| Compound | $E_g$ (eV) |
|---|---|
| ZrGe | 0 |
| CsCuZrS3 | 1.42 |
| ZrRhSi | 0 |
| OsZrP | 0 |
| OV3Zr3 | 0 |
| BaHf0.54Zr0.46S3 | 1.94 |